Some typical values of the forbidden gap are 0 eV for RuBe2, 0 eV for YRu2B2C, 1.36 eV for RuS1.95 and 1.3 eV for RuS2.